| Compound | $E_g$ (eV) |
|---|---|
| Cu3LiSn2O6 | 2.2 |
| BT4 | 3.7 |